Ba2DySbO6 possesses a band gap of 4.52 eV. The band gap in Ba2NiWO6 amounts to 3.2 eV. With a band gap of about 3.0 eV, Cu0.11Li0.89GaO2 is a semiconductor. With a band gap of 1.82 eV, TiSnO3 is a semiconductor.